Co(IO₃)₂
Band gap: 3.7 eV

K0.3MoO3
Band gap: 0.15 eV

Gd₂O₃
Band gap: 5.3 eV

NaBiMoWO₈
Band gap: 3.24 eV

Eu₂ZnGe₂S₆O
Band gap: 2.35 eV

LiMn₂O₄
Band gap: 1.2 eV

Sr₂IrO₄
Band gap: 0.62 eV

IrOs₃
Band gap: 0 eV

LaOs₄Sb₁₂
Band gap: 0 eV

YOs₄P₁₂
Band gap: 0 eV